As measured, VHfF6 (Fm-3m) is found to have a unit cell of a = 8.042 Å.

PrCd (Pm-3m, powder) was studied experimentally, and its unit cell equals a = 3.834 Å.

Y0.99Sc0.01PO4 (I41/amd, 295 K) was studied experimentally, and its unit cell equals a = 6.879 Å, c = 6.017 Å.

KCdH8Ru2C4O18 (P-1, 293 K) was studied experimentally, and its unit cell equals 12.35 Å³ per atom.

As measured, Lu0.5Y0.5VO4 (I41/amd, 295 K) is found to have a unit cell of a = 7.062 Å, c = 6.269 Å.

As measured, Pd13Pb9 (C2/c) is found to have a unit cell of 18.50 Å³ per atom.

As measured, BaI2 (Pnma) is found to have a unit cell of a = 8.922 Å, b = 5.304 Å, c = 10.695 Å, 42.18 Å³ per atom.

As measured, C23H12F3NO6S4 (P-1, 300 K) is found to have a unit cell of 12.19 Å³ per atom.